Some typical values of the forbidden gap are 2.1 eV for ZnSiP2, 3.9 eV for K2ZnS2, 2.8 eV for Zn2NF, 0.4 eV for ZnSnSb2, 2.66 eV for Zn0.97Cd0.03Se, 3.7 eV for ZnLu2S4, 2.61 eV for Zn0.92Cd0.08Se, 1.5 eV for LaZnAsO, 2.04 eV for LiZnP and 1.9 eV for CaZn2N2.